Another example is CsPbBr0.6Cl2.4, with a band gap of around 2.79 eV.

CsSnCl2.7Br0.3 is a semiconductor whose band gap is about 2.71 eV.

CsDyZnS3 is a wide-gap material. Its band gap is around 3.84 eV.

Cs2TiI2Br4 (E_g = 1.38 eV) is a semiconductor.